How wide is the bandgap in KHgSbSe₃? It's 1.85 eV.

Pb₉Sb₈S₂₁ is a semiconductor whose bandgap is 1.5 eV.

Gd₄GaSbS₉ has a wider bandgap (2.41 eV) than DyNiSb (0.13 eV).

Antimony sulphoiodide (SbSI) (E_g = 1.84 eV) is a semiconductor.

Ga0.878In0.122As0.113Sb0.887 possesses a bandgap of 0.58 eV.

With a bandgap of about 0.2 eV, Sb₂Os is a narrow-gap material.

For LaAuSb₂, the bandgap is zero.

Ca₂GdSbO₆'s bandgap is about 4.7 eV.

What is the bandgap of GaAs0.2Sb0.8? It is about 0.68 eV.